K3Ta3B2O12's band gap is 4.0 eV.

SrB4O7 exhibits a band gap of 10.33 eV.

LaBS3 is a wide-gap material with a band gap of approximately 3.18 eV.

YRh4B4 has a band gap of 0 eV. It is a metal.

B2S3 is a wide-gap material with a band gap of approximately 3.7 eV.

Ga0.995B0.005Se's band gap is around 1.96 eV.